Some typical values of the band gap are 0 eV for La4Sb3 and 3.83 eV for Sr2GaSbO6.